[experimental] BaO (Fm-3m, powder): Approximate pressure at which rocksalt (B1) BaO, which has no first-order Raman mode, becomes Raman-active on compression, marking its transition to the NiAs-type (B8) phase: value = 11 GPa
[experimental] NaCl (Fm-3m, B1 (rock salt) to B2 (CsCl type), 300 K): B1 to B2 on compression; lower bound of the printed 27-36 GPa interval: value = 27 GPa
[experimental] Tc (P63/mmc): Resistance of the hcp cell volume to pressure, as the zero-pressure isothermal bulk modulus B0 = -V dP/dV (positive: the volume shrinks), from a Vinet fit with B' = 5.9 to room-temperature compression up to 67 GPa: value = 288 GPa
[experimental] NiS2 (Pa-3, pyrite): insulator to metal transition at low temperature: value = 3 GPa